Reported measurements

formula, source, value [1/TPa]
"C5H5N3O (P-1, powder, 295 K): Middle principal linear compressibility -(1/L)dL/dP of triclinic delta-pyrazinamide (axis -0.518a - 0.824b + 0.230c), fitted to X-ray data up to 1.65 GPa (positive means contraction under pressure)", measured, 15
"BaTiO3 (R3m, powder, 175 K): Median linear compressibility -(1/L)dL/dP of the rhombohedral phase along its second principal strain axis, a pseudocubic <110>-type direction, under hydrostatic pressure up to 2.5 GPa at 175 K; positive means contraction (uncertainty 0.18)", measured, 2.37
"CsPb2Cl5 (I4/mcm): Linear compressibility along a (within the layers), -(1/a) da/dP, in the low-pressure limit, from hydrostatic compression up to about 4.2 GPa; positive means that a shrinks", measured, 10.7
"KCdAg3(CN)6 (P312, powder): linear compressibility along a under hydrostatic pressure", measured, 48
"CsPb2Cl5 (I4/mcm): Linear compressibility along c (perpendicular to the layers), -(1/c) dc/dP, in the low-pressure limit, from hydrostatic compression up to about 4.2 GPa; positive means that c shrinks", measured, 56.3